Laboratory data

Cu2Ga0.1Ge0.9Se3 (Imm2, 295 K) | measured | Poisson's ratio 0.27
KCl (Fm-3m, 295 K) | measured | Poisson's ratio 0.279
Ti2CS (P63/mmc) | measured | Poisson's ratio 0.16
NbN (Fm-3m, film) | measured | Poisson's ratio 0.275